Table 5. Band gap of some solids
Material	E_g (eV)
ZrAl3	0
ZrSnS3	1.16